Cd0.9432Zn0.0568Te is characterized by a bandgap of about 1.55 eV.

For Zn0.4Mg0.6WO4, the bandgap is 4.76 eV.

With a bandgap of 2.83 eV, SrZnSnS₄ is a semiconductor.

The valence and conduction bands of Zn₃Ga₂Te₆ are separated by approximately 1.53 eV.

The conduction band of Zn₅In₂S₈ lies about 2.84 eV above its valence band.

Zn₂NBr possesses a bandgap of approximately 3.28 eV.